Table 1. Band-gap energy of some solids
Material	E_g (eV)
Ba5(BO3)3F	5.3
Bi3O4Cl	2.8
calcium orthoplumbate	2.94
samarium oxide chloride	4.74
LiVCuO4	2.15
disilver oxide	1.2
Nb0.78Ta0.22CuO3	1.97
potassium bismuthate	2.04
Ba2InO3F	4.28
Ce4Se3O4	1.69